The band gap in BaBrI amounts to around 5.58 eV.

The accepted value for the band gap of BaAl₂O₄ is 5.8 eV.